Mo2Re is a metallic conductor, and has no band gap. What is the band gap of Re? It has none, as it is a metal.